How wide is the bandgap in Pb7Bi4Se13? It's 0.29 eV. For bismuth nickelate, E_g = 1.1 eV. E_g(ErV2BiO8) = 2.63 eV. SrFBiS2 has a bandgap of about 1.07 eV. Bismuth monoiodide (BiI) is characterized by a bandgap of 0.14 eV. Ba2TbBiO6 possesses a bandgap of 0.92 eV.